Bandgap
- Ir3Y: 0 eV
- YPdBi: 0.1 eV
- YRuO3: 0.07 eV
- YRh3B: 0 eV
- Pb3Y: 0 eV
- KY(WO4)2: 4.3 eV